What is the band gap of copper? It has none, as it is a metal.

NaHfCuSe3 exhibits a band gap of approximately 1.3 eV.